Table 6. Gap of some solids
Material	E_g (eV)
Cd0.9Zn0.1Te	1.57
tellurium (Te)	0.33
Zn0.1Cd0.9Te0.1S0.9	2.16
Sr₂ZnTeO₆	4.14